Take the band gap of Ag1.5Cu1.5PS4 to be about 2.37 eV. For Cu₂BaSnS₄, the band gap is 1.95 eV. Consider Re₆S₈Br₂, which has a band gap of around 1.7 eV. With a band gap of 1.49 eV, GeS0.79Se0.21 is a semiconductor.